Ba2TbBiO6's forbidden gap is 0.92 eV.

SrTa2O6 (orthorhombic) has a 4.4 eV forbidden gap.

RbSc(SeO3)2 possesses a forbidden gap of 4.9 eV.

For Sr3V2O8, Eg = 3.75 eV.

Ba3In2Cu2Se2O5 is characterized by a forbidden gap of about 1.32 eV.

The accepted value for the forbidden gap of Ba2ScSbO6 is around 4.2 eV.